Ag2CO3
Band gap: 2.5 eV

FeC2(SN)2
Band gap: 3.2 eV

Ca2CuO3
Band gap: 1.7 eV

ScCuCa0.05O2
Band gap: 3.93 eV

Ca2FeClO3
Band gap: 2.19 eV

Ca5(PO4)2(SiO4)
Band gap: 5.16 eV